Table 4. Band-gap energy of some solids
Material	Eg (eV)
Cs1.96K0.04AgBiBr6	1.75
K4Nb6O17	3.3
KZrCuS3	1.4
K	0
KF	10.8
K3Ta3B2O12	4.0